The accepted value for the band gap of cobalt iodate (Co(IO3)2) is 3.7 eV.

The band gap of plumbous iodide (PbI2) (2.32 eV) is narrower than that of copper(I) iodide (CuI) (3.0 eV).

The band gap of bismuth oxide iodide is 1.79 eV.

Cs2NaYI6 exhibits a band gap of around 3.65 eV.

How wide is the band gap in BaNbO(IO3)5? It's about 3.64 eV.

Rubidium iodide (RbI) has a 6.1 eV band gap.

Consider lanthanum triiodide (LaI3), which has a band gap of approximately 3.3 eV.

Eg(ditellurium iodide) = 0.69 eV.

The accepted value for the band gap of Sb5O7I is about 3.3 eV.